Measured properties

CeCrGe3 (P63/mmc, from 5 to 280 K, by x-ray absorption, on a powder) | measured | lanthanide valence 3
EuMn2Sb2 (P-3m1, at 4.2 K, by Mössbauer spectroscopy) | measured | lanthanide valence 2